Rh₅Y is a metal, with no band gap. The accepted value for the band gap of YTaN₂O is around 2.1 eV.